Laboratory data

## La2AlNiO6 (R-3c, 295 K)
Measured results
unit cell: a = 5.402 Å, c = 13.164 Å

## RbRuF6 (R-3, powder)
Measured results
unit cell: c = 7.66 Å